CsSnCl0.3Br2.7 exhibits a band gap of 1.87 eV. AgCl exhibits a band gap of about 3.2 eV. It takes around 2.41 eV to lift an electron across the band gap of CsPbBr2.4Cl0.6. Another example is K2SbF2Cl3, with a band gap of approximately 4.01 eV. How wide is the band gap in Cs2PtCl6? It's approximately 2.16 eV. BaZn(TeO3)Cl2 exhibits a band gap of 4.48 eV.